| Compound | $E_g$ (eV) |
|---|---|
| Yb3In3Ge2Au | 0 |
| CsAu | 2.5 |
| AuTl2 | 0 |
| Au5Ba | 0 |
| K2Au2SnS4 | 2.78 |
| AuTl | 0 |
| AuTh2 | 0 |
| AuSn | 0 |
| Pb4(BO3)2SO4 | 3.65 |
| MgB7 | 1.9 |